Some typical values of the band gap are 2.8 eV for LaOCuSe, 1.87 eV for Nd₄Se₃O₄, 1.98 eV for Ga₂Se₃ (sphalerite), 1.63 eV for CsAgSe₄, 1.68 eV for TlSbP₂Se₆ and 1.16 eV for germanium(II) selenide.